Values from experiment

compound, source, value [K]
"ErVO4 (I41/amd): Antiferromagnetic ordering temperature (approximate) of unsubstituted ErVO4, the Gd-free end of the Er1-xGdxVO4 series", experimental, 0.4
"Sr2MnGe2S6O (P-421m): Néel temperature, below which the Mn2+ spins order antiferromagnetically (from the specific-heat anomaly)", experimental, 15.5
"Cr (Im-3m, film, 200 nm): Néel temperature (spin-density-wave antiferromagnetic order) of a 200 nm epitaxial Cr film with 1.3 at.% Co on MgO(100)", experimental, 234
"TiO2 (P42/mnm, powder): Upper critical temperature of the miscibility gap in the rutile TiO2-VO2 solid solution, at the critical composition of 34 mol% Ti (66 mol% V). Below it the solid solution unmixes by spinodal decomposition along c into Ti-rich and V-rich lamellae", experimental, 830
"CeRuPO (P4/nmm): Neel temperature (pressure-induced antiferromagnetic order) under 2.9 GPa of pressure, just before the order vanishes; at ambient pressure the crystal is ferromagnetic below 14 K", experimental, 4.3
"VAg(PSe3)2 (C2, nanostructure, 10 layers): Ferromagnetic Curie temperature of an exfoliated AgVP2Se6 flake 6.7 nm thick (about 10 layers); thinning to this thickness does not lower it from the bulk value", experimental, 19
"Zn(FeO2)2 (Fd-3m): Néel temperature of ZnFe2O4, below which the Fe spins have long-range antiferromagnetic order with wave vector (1/2, 1, 0)", experimental, 9.9
"Fe3N (P6322, powder): Ferromagnetic Curie temperature of interstitial-rich ε iron nitride with 29.4% of its N replaced by C, Fe2(N0.706C0.294)0.92 (1.38 N+C per 3 Fe), up from 222 K for carbon-free Fe2N0.91 of nearly the same interstitial content", experimental, 340
"Pr(MnSi)2 (I4/mmm): Néel temperature (antiferromagnetic order of the Mn sublattice) of unsubstituted PrMn2Si2, the x = 0 reference for replacing Si by Ge", experimental, 365
"CrCuSe2 (R3m, polycrystal): Néel temperature (long-range non-collinear antiferromagnetic order) with all Se replaced by S, CuCrS2; CuCrSe2 shows only a rounded susceptibility maximum near 55 K", experimental, 40
"AlTlF4 (I4/mcm, powder): Temperature of the first-order octahedral-tilt transition in TlAlF4 between I4/mcm (tilt a0a0c-, stable below it) and untilted P4/mmm (stable above it); a transition temperature, not an enthalpy", experimental, 514
"Eu(CoP)2 (I4/mmm): Neel temperature of the helical antiferromagnetic order of Eu in undoped EuCo2P2, the reference for the Ni-substituted series", experimental, 67.91
"Fe3Ge (P63/mmc): Approximate ferromagnetic Curie temperature of hexagonal (Fe1-xNix)3Ge, which stays about constant as Ni replaces Fe across the hexagonal range (x up to 0.05)", experimental, 600
"Sr2CaWO6 (P21/c, powder): Temperature above which Sr2CaWO6 is cubic Fm-3m, reached on heating by a continuous transition from the intermediate tetragonal I4/m phase (sequence P21/n to I4/m to Fm-3m)", experimental, 1250
"Te2Mo (P21/m): Temperature at which the stacking transition from orthorhombic Td into monoclinic 1T' begins on warming, in MoTe2 with about 54% of the Mo replaced by W", experimental, 460
"SrFeO3 (Pm-3m): Approximate spin-glass freezing temperature of SrFeO3 with half of the Fe replaced at random by Ru (SrFe0.5Ru0.5O3, a perovskite slightly distorted from cubic), taken where the 57Fe Mössbauer hyperfine pattern collapses on warming; there is no long-range magnetic order", experimental, 60
CuGeO3 (Pmma): Spin-Peierls (spin-singlet dimerisation) transition temperature of CuGeO3 with 2.0% of the Cu (not Ge) replaced by Zn; 14.04 K undoped, experimental, 11.6
"CrSb (P63/mmc): Néel temperature, from the susceptibility cusp, of the A-type antiferromagnetic (altermagnetic) order: Cr spins along c, parallel within each Cr plane and alternating from plane to plane", experimental, 733
"Sr(MnAs)2 (P-3m1): Néel temperature of SrMn2As2, below which the Mn moments order as a collinear antiferromagnet (moments in the ab plane, antiparallel from one Mn plane to the next); uncertainty 2 K", experimental, 118
"UAsS (P4/nmm, (001) face): Kondo temperature (±5 K) below which uranium moments are screened at the cleaved, U-terminated (001) surface of UAsS, from the thermal broadening of a zero-bias tunnelling resonance. The resonance is absent on the As-terminated surface, and the bulk stays ferromagnetic (Curie temperature 126 K)", experimental, 52
"NbSe2 (P63/mmc): Superconducting transition temperature of 2H-NbSe1.2S0.8 (40% of Se replaced by S, about 150 ppm Fe), down from 7.2 K without S", experimental, 3.3
"Mn3Pt (Pm-3m, powder): Néel temperature (±10 K) of Mn2.36Fe0.60Pt1.04, with Fe on about 20% of the Mn sites: the triangular antiferromagnet turns directly paramagnetic, without the collinear phase that undoped Mn3Pt has between 365 and 475 K", experimental, 425
TePb (Fm-3m): Approximate ferroelectric ordering temperature (cubic to rhombohedral on cooling) of PbTe with 25% of the Pb replaced at random by Ge; pure PbTe stays cubic, experimental, 350
"Zr(MnSn)6 (P6/mmm): Néel temperature (antiferromagnetic order) of ZrMn6Sn6 with no In, the reference for the series ZrMn6Sn6-xInx", experimental, 580
"VO2 (P42/mnm): Temperature below which rutile develops two-dimensional M2-like order of metal-metal dimers in {110} planes, with 19% of V replaced by Mo (undoped VO2 dimerises in three dimensions at about 340 K)", experimental, 151
"VO2 (P42/mnm, powder): Metal-insulator transition temperature (rutile to the distorted insulating phase) of VO2 with 3% of V replaced by Ru; about 340 K without Ru", experimental, 299
V2O3 (R-3c): Neel temperature of the metallic antiferromagnetic (spin-density-wave) order in V2O3 with 10% of the V replaced by Ti, experimental, 23
"SiNi (P213, powder): Temperature of the boundary between the Pmmn phase of NiSi (stable below) and the FeSi-type P213 phase (stable above), at 13 GPa; it is nearly independent of pressure, and the two phases coexist over a range near it", experimental, 1070
"BaLa2MnS5 (I4/mcm, powder): Sum of Mn-Mn exchange constants (2J1 + J2)/kB in the collinear antiferromagnet with k = (1/2, 1/2, 1/2), from a molecular-field analysis of the measurements (negative is antiferromagnetic)", experimental, -6.6
"CoS2 (Pa-3): Ferromagnetic Curie temperature of undoped CoS2, the zero-Se reference for Co(S1-xSex)2", experimental, 122
"Tb (P63/mmc, film, 5.7 nm, (0001) face): Curie temperature (in-plane ferromagnetic order vanishes on warming) of a Tb(0001) film 20 atomic layers (about 5.7 nm) thick on W(110); the thermocouple's absolute error may be 10-20 K, and the source quotes 221 K for bulk Tb", experimental, 231
"LaCoO3 (R-3c, film, 30 nm): Ferromagnetic Curie temperature of a cobalt-deficient, tensile-strained LaCoO3 film with La/Co = 1.09, down from 83 K in a film with La/Co = 0.92. The authors ascribe the cobalt deficiency to La-on-Co antisites rather than to empty Co sites", experimental, 35